Band-gap energy
- V₃Re: 0 eV
- Cd₂BiVO₆: 2.78 eV
- V₃Pd: 0 eV
- Bi0.5Y0.5VO4: 2.7 eV